| Compound | E_g (eV) |
|---|---|
| MnCu2GeSe4 | 1.48 |
| NaZrCuS3 | 1.4 |
| Cu3YS3 | 1.78 |
| KHfCuSe3 | 1.3 |